Band-gap energy
- Cu1.96Zn0.99Ge0.28Si0.74Se4: 1.86 eV
- Pr4Se3O4: 1.87 eV
- Li2ZnGeSe4: 2.5 eV
- BaPd(SeO3)2: 2.15 eV